It takes 0.93 eV to lift an electron across the band gap of Zn₃As₂.

UAsS is a metal (E_g = 0 eV).

For GaAs0.25Sb0.75, the band gap is 0.68 eV.

GaP0.2As0.8 is a semiconductor with a band gap of 1.65 eV.

What is the band gap of PtAs₂? It is 0.5 eV.

NiAs is metallic, so its band gap is 0 eV.